## KCeS2 (R-3m, along c): c-axis ESR g factor of the Ce3+ ground doublet when La replaces 95% of the Ce in KCeS2 (the dilute limit: isostructural KLaS2 with 5% Ce). It is lower than the roughly 0.6 inferred for pure KCeS2 from its c-axis saturation moment of 0.30(5) Bohr magnetons per Ce; the saturated moment per Ce is g/2 Bohr magnetons
Lab-measured results
value: 0.47 dimensionless (g factor)